The band gap is 3.2 eV for Cu2PHO5, 5.06 eV for Na2HC3N3O3, 1.87 eV for LaH3 and 4.91 eV for RbH.